Values from experiment

| composition | value [K], measured |
|---|---|
| MnInNi2 (Fm-3m, film, 60 nm, (110) face): Curie temperature (ferromagnetic order) of a nominally 60 nm (110)-oriented L21 Ni2MnIn film on InAs(001), lower than the 315 K of a 100 nm film grown alike (the source's sentence misprints the unit of both as °C; elsewhere it gives 315 K) | 300 |
| Ca(FeAs)2 (I4/mmm): Temperature of the coupled antiferromagnetic ordering and tetragonal-orthorhombic transition in undoped CaFe2As2 annealed at 400 degC (x = 0 reference of the Ca(Fe1-xNix)2As2 series) | 166 |
| CuInSe2 (I-42d): Cu/In order-disorder temperature: chalcopyrite cation order below it, cation-disordered sphalerite above it | 1083 |
| SrCu2O3 (Cmmm): Néel temperature of the antiferromagnetic order that Zn induces in the spin-gapped ladder SrCu2O3, at its broad maximum against Zn content, with about 4% of Cu replaced by Zn (approximate; order is already seen at 1% Zn) | 8 |
| Cu3P (P63cm): Copper-vacancy ordering temperature in Cu2.79P: on cooling below it, the vacancies, spread over both 6c copper sites at room temperature, gather on one site derived from Cu3, and the hexagonal a and b axes double | 260 |
| Nd (P63/mmc, polycrystal): Néel temperature (magnetic ordering, taken by the author as antiferromagnetic) of dhcp Nd with 37 at.% of the Nd replaced by La, down from 19 K in pure Nd | 10 |
| TePb (Fm-3m): Ferroelectric ordering temperature (structural transition from the cubic phase on cooling) of PbTe with 5% of the Te replaced by S; no transition was seen with 2% S down to 10 K | 60 |
| BaCoSO (Cmcm): Néel temperature, below which the Co spins order antiferromagnetically with propagation vector (1/2,0,0) | 222 |
| MnTe2 (Pa-3, powder): Néel temperature of MnTe2 at ambient pressure, below which the Mn moments order as a type-I antiferromagnet (k = (1,0,0), non-collinear triple-k); uncertainty 2 K | 88 |
| TiSe2 (P-3m1, 6-layer polytype, film, 1 layer): Ordering temperature of the (2x2) charge density wave in single-layer TiSe2 on graphene/SiC; higher than the about 205 K of the bulk crystal | 232 |
| Mn3Ge (I4/mmm): Temperature near which tetragonal D022 Mn3Ge transforms to hexagonal D019 on heating, with 0.03 excess Mn per formula unit in place of Ge (Mn3.03Ge0.97); more excess Mn raises it | 858 |
| TiO2 (P42/mnm): Critical temperature of the miscibility gap in rutile Ti1-xSnxO2, at the critical composition of 47 mol% Ti (x = 0.53); below it the solid solution separates into Ti-rich and Sn-rich rutile phases | 1703 |
| ScFeGe (P-62m): Néel temperature below which paramagnetic ScFeGe takes helical magnetic order, with wavevector (0 0 0.193) and moments in the ab plane | 40 |
| Pt (Fm-3m): Melting temperature of platinum under a pressure of 51 ± 4.5 GPa (±70 K), up from 2041 K at ambient pressure | 3890 |
| LaCrGe3 (P63/mmc): Temperature of long-range ferromagnetic ordering (first-order transition) under about 1.9 GPa of hydrostatic pressure, not biaxial strain: lowered to about 40 K from about 90 K at ambient pressure | 40 |
| Re2NiO8 (P-3, polycrystal): Ferromagnetic long-range ordering temperature of Ni(ReO4)2, from the lambda anomaly in the zero-field heat capacity | 11.9 |
| Mn3Ge (P63/mmc): Néel temperature (antiferromagnetic order) of Mn-rich Mn3.20Ge, with excess Mn, against 353 K for Mn-deficient Mn2.94Ge (the temperature itself, not a shift) | 365 |
| Y2Ni7 (R-3m, 3-layer polytype, polycrystal): Curie temperature (weak itinerant ferromagnetic order) of rhombohedral Y2Ni7 with no La, the reference for the La-for-Y series; uncertainty 2 K | 53 |
| NbSe2 (P63/mmc, film, 10 nm): Decrease of the superconducting ordering temperature (positive means lower; from 6.8 K to 5.3 K) of a 10 nm flake under biaxial compression in the (0001) plane, nominal strain about -1.2% from the substrate's thermal contraction, relative to an unstrained flake of the same thickness | 1.5 |
| CoB (Pnma): Ferromagnetic Curie temperature of Co0.5Mn0.5B, that is CoB with 50% of the Co replaced by Mn | 414 |
| Zr(MnGe)6 (P6/mmm, powder): Néel temperature (antiferromagnetic order) of ZrMn6Ge5.2Ga0.8, with Ga in place of 0.8 of the 6 Ge atoms (640 K without Ga) | 570 |
| Sr(CoAs)2 (I4/mmm): Néel temperature of the antiferromagnetic order induced by replacing 1.3% of Co with Ni (undoped SrCo2As2 does not order) | 3.01 |
| Mn2AlB2 (Cmmm): Neel temperature (antiferromagnetic order, with a ferromagnetic component appearing below about 95 K) with 54% of the Mn in Mn2AlB2 replaced by Fe, against 315 K undoped | 350 |
| CeRuPO (P4/nmm): Neel temperature (pressure-induced antiferromagnetic order) under 2.00 GPa of hydrostatic pressure in zero field; at ambient pressure the crystal is ferromagnetic below 14.5 K | 6.6 |
| TiTe2 (P-3m1, film, 1 layer): Ordering temperature of the (2 × 2) charge density wave in single-layer TiTe2 with 51% of the Te replaced by Se (±5 K), against 110 K with no Se | 117 |
| SnS (Pnma): Temperature of the structural transition from Pnma to Cmcm on heating, for unsubstituted SnS (x = 0 end of SnS1-xSex); it falls to 803 K with all S replaced by Se | 875 |
| CoB (Pnma): Ferromagnetic Curie temperature of CoB with 80% of the Co replaced by Mn | 510 |
| Mn2In2O7 (Fd-3m, powder): Curie-Weiss temperature of pyrochlore In2Mn2O7 (positive means net ferromagnetic Mn-Mn exchange; the sample orders ferromagnetically at 120 K), as quoted from Shimakawa et al. 1999 | 155 |
| AlFe3 (Fm-3m, polycrystal): Curie temperature (ferromagnetic order, with competing antiferromagnetic interactions) of Fe3Al with one Fe in three replaced by Mn (L21 Fe2MnAl), which is paramagnetic at room temperature | 137 |
| Fe (Im-3m): Ferromagnetic Curie temperature of disordered bcc (A2) iron with 5 at.% Al; it falls as Al is added | 1035 |
| TiSe2 (P-3m1, 6-layer polytype, film, 2 layers): Upper of two charge-density-wave ordering temperatures in two-layer TiSe2 (fit, +/-5 K), assigned to (2x2) order within each layer; about the same as the single layer's 232 K and above the bulk's about 205 K | 236 |
| GdCo5 (P6/mmm, powder): Ferrimagnetic compensation temperature (Gd and Co/Ni sublattice moments cancel) of GdCo2Ni3, with 60% of the Co replaced by Ni, taken as the magnetization minimum in 10 kOe; it rises with Ni content | 323 |